Measured properties

## Cu8GeS6 (Pmn21, 293 K)
Measured results
unit cell: a = 7.045 Å, b = 6.966 Å, c = 9.87 Å, 16.15 Å³ per atom

## TbTiGe (P4/nmm, powder)
Measured results
unit cell: a = 4.036 Å, c = 7.634 Å

## Mo4V2Al3C3 (P63/mmc)
Measured results
unit cell: a = 2.97 Å, c = 13.34 Å

## CeHSe (P63/mmc)
Measured results
unit cell: c = 7.948 Å

## SrCu2As2 (I4/mmm, powder, ThCr2Si2-type tetragonal, 300 K)
Measured results
unit cell: a = 4.272 Å, c = 10.2 Å

## KZn4P3O12 (Pccn)
Measured results
unit cell: a = 8.166 Å, b = 13.81 Å, c = 9.675 Å, 13.64 Å³ per atom

## MnGe (P212121, powder, orthorhombically distorted B20, 2 K)
Measured results
unit cell: a = 4.778 Å, b = 4.782 Å, c = 4.785 Å

## K3NbHOF7 (C2/c)
Measured results
unit cell: 16.28 Å³ per atom

## ZnO (P63mc, powder, wurtzite, 300 K)
Measured results
unit cell: c = 5.21 Å

## CaPH5O6 (Cc, 225 K)
Measured results
unit cell: 9.41 Å³ per atom

## Zn4B6O13 (I-43m)
Measured results
unit cell: a = 7.478 Å, 9.09 Å³ per atom

## LaMnO3 (Pnma, powder, orthorhombic perovskite, c, setting)
Measured results
unit cell: c = 7.706 Å

## CaMg(SiO3)2 (C2/c, powder)
Measured results
unit cell: a = 9.752 Å, b = 8.926 Å, c = 5.248 Å

## Nd4Os6O19 (I23)
Measured results
unit cell: a = 8.957 Å, 12.39 Å³ per atom

## BiSCl (Pnma)
Measured results
unit cell: a = 7.751 Å, b = 3.995 Å, c = 9.992 Å, 25.79 Å³ per atom

## UO (Fm-3m)
Measured results
unit cell: a = 4.92 Å, 14.89 Å³ per atom

## HoNi4B (P6/mmm, powder, 295 K)
Measured results
unit cell: a = 4.967 Å, c = 6.937 Å

## KN3 (I4/mcm)
Measured results
unit cell: a = 6.119 Å, c = 7.101 Å, 16.62 Å³ per atom

## Ce0.95Nd0.05O1.975 (Fm-3m, 293 K)
Measured results
unit cell: a = 5.423 Å

## Sn0.925Mn0.075O2 (P42/mnm)
Measured results
unit cell: a = 4.734 Å, c = 3.18 Å

## GaBH18C6O (P21/c, 190 K)
Measured results
unit cell: 9.26 Å³ per atom

## CaSb2O6 (P-31m, 294 K)
Measured results
unit cell: a = 5.24 Å, c = 5.022 Å, 13.27 Å³ per atom

## Ba5Nd8Mn4O21 (I4/m)
Measured results
unit cell: a = 14.21 Å, c = 5.858 Å, 15.57 Å³ per atom

## VTeH7C2NO5 (P-1, 100 K)
Measured results
unit cell: 10.01 Å³ per atom

## CdI2 (P63mc, 4-layer polytype)
Measured results
unit cell: a = 4.24 Å

## Cs2MnO4 (Pnma)
Measured results
unit cell: a = 8.432 Å, b = 6.29 Å, c = 11.083 Å, 20.99 Å³ per atom

## CeS (Fm-3m)
Measured results
unit cell: a = 5.778 Å, 24.11 Å³ per atom

## H7C6N3O (C2/c, 293 K)
Measured results
unit cell: 9.13 Å³ per atom

## La4Ge3 (I-43d, powder)
Measured results
unit cell: a = 9.354 Å

## Sr2GeSe4 (Ama2)
Measured results
unit cell: a = 10.284 Å, b = 10.543 Å, c = 7.411 Å, 28.70 Å³ per atom

## Cs2Sb4O11 (C2/m)
Measured results
unit cell: 15.99 Å³ per atom

## Ba2MnTeO6 (Fm-3m, powder, 2.1 K)
Measured results
unit cell: a = 8.207 Å